As0.41P0.59
Bandgap: 0.19 eV

Na0.35K0.65AsSe2
Bandgap: 2.01 eV

SmZnAsO
Bandgap: 1.9 eV

RhAsSb
Bandgap: 0.4 eV

SiAs
Bandgap: 1.45 eV

Hg3AsS4Br
Bandgap: 2.43 eV

Ga0.25Al0.75As
Bandgap: 2.0 eV

ZnAs
Bandgap: 0.9 eV

Ba2AsSbSe5
Bandgap: 1.43 eV

InAs0.66P0.34
Bandgap: 0.7 eV